Bismuth manganese trioxide (BiMnO₃) (Eg = 0.9 eV) is a semiconductor.

For Bi₆Fe₂Ti₃O₁₈, Eg = 2.5 eV.

Another example is YbFO, with a gap of about 2.1 eV.

RbZn₂BBr₂O₃ exhibits a gap of approximately 5.79 eV.

Bi1.5Sb0.5YO4Cl is a semiconductor whose gap is 2.1 eV.

CsH₃(SeO₃)₂ has a gap of 4.77 eV.

The gap of Cs₂Nb₄O₁₁ is approximately 3.7 eV.

Sr₂ZnGe₂O₇ is a wide-gap material. Its gap is 4.31 eV.

The gap of red lead (Pb₃O₄) is around 2.14 eV.

Bi₄O₇ is characterized by a gap of 1.82 eV.